Another example is RuSe2, with a gap of about 0.9 eV.

RuS2 ($E_g$ = 1.3 eV) is a semiconductor.

What is the gap of LuRu2? It has none, as it is a metal.

TiSiRu2 is a narrow-gap material whose gap is approximately 0.24 eV.